The band gap in Na6Si3S8O amounts to approximately 3.57 eV. For Sr2Si5N8, E_g = 4.68 eV. La5Si3 is a metal, with no band gap. Another example is Ba3SiSe5, with a band gap of around 2.58 eV.